| Material | Band gap (eV) |
|---|---|
| LaPt2Si2 | 0 |
| SrAlSi | 0 |
| Cu2.06Zn1.02Ge0.57Si0.41Se4 | 1.54 |
| CeNi9Si4 | 0 |
| Co3Si | 0 |
| Tb2Al3Si2 | 0 |